Values from experiment

As measured, BaCu2SnSe4 (Ama2, 296 K) is found to have a unit cell of b = 11.189 Å.

As measured, LiAlSi2O6 (C2/c, 298 K) is found to have a unit cell of 9.76 Å³ per atom.

Sr2CoP2O8 (P21/c) was studied experimentally, and its unit cell equals 13.48 Å³ per atom.

Er3GaS6 (Cmc21) was studied experimentally, and its unit cell equals a = 10.36 Å, b = 13.12 Å, c = 6.4 Å, 21.75 Å³ per atom.

La2Re3B7 (Pcca) was studied experimentally, and its unit cell equals a = 7.681 Å, b = 6.773 Å, c = 11.658 Å, 12.64 Å³ per atom.

H7C6NO2 (P21/c, 298 K) was studied experimentally, and its unit cell equals 9.35 Å³ per atom.

MgAg (Pm-3m, 295 K) was studied experimentally, and its unit cell equals a = 3.313 Å.

LiPS3 (C2/m) was studied experimentally, and its unit cell equals 20.67 Å³ per atom.

Mn2Nb9Ge8 (Pnma) was studied experimentally, and its unit cell equals a = 14 Å, b = 5.24 Å, c = 16.8 Å, 16.22 Å³ per atom.

As measured, Be2BO3F (C2/c) is found to have a unit cell of 10.13 Å³ per atom.

C19H18O (C2, 296 K) was studied experimentally, and its unit cell equals 9.56 Å³ per atom.

As measured, KMnF3 (Pm-3m, 240 K) is found to have a unit cell of a = 4.187 Å, 14.68 Å³ per atom.

MgH8C4N2O6 (Pnna, 120 K) was studied experimentally, and its unit cell equals a = 8.709 Å, b = 11.587 Å, c = 8.28 Å, 9.95 Å³ per atom.

As measured, MgInGaO4 (R-3m) is found to have a unit cell of a = 3.3 Å, c = 25.81 Å.

SrAgAs (P63/mmc) was studied experimentally, and its unit cell equals a = 4.529 Å.

As measured, ScCo3B2 (P6/mmm) is found to have a unit cell of a = 4.889 Å, c = 2.977 Å, 10.27 Å³ per atom.